The conduction band of Tl4GeS4 lies 2.1 eV above its valence band. GeV4S8 (F-43m)'s forbidden gap is 0.3 eV. ZnAl2S4 is characterized by a forbidden gap of 3.42 eV. E_g(Dy3GaS6) = 2.8 eV. Tl3TaS4 is characterized by a forbidden gap of about 2.6 eV. E_g(Cu2GeS2.4Se0.6) = 1.57 eV.